Reported measurements

NbC (Fm-3m, polycrystal, 1773 K): Solubility limit of Mo on the Nb sites of rock-salt NbC at 1500 °C, as a percentage of the metal atoms, in equilibrium with Mo2C solid solution and graphite; the saturated carbide is about 4 at.% deficient in carbon (a phase boundary, not an energy) by measurement -> value 60 at.% of metal atoms